| Material | Band-gap energy (eV) |
|---|---|
| Ni3CuN | 0 |
| C2H8CdI2N4S2 | 3.83 |
| Mg2PN3 | 5.0 |
| Mn2As4H32S16N8 | 2.31 |
| C7H8N2O2 | 2.49 |
| BaYSi4N7 | 4.9 |
| Ca3N2 | 1.55 |
| V3PN | 0 |
| V3AsN | 0 |
| Mg0.375Mn0.625GeN2 | 2.7 |